K2TiCu2S4 and NaK3Sn3Se8 have forbidden gaps of 2.04 and 2.2 eV, respectively.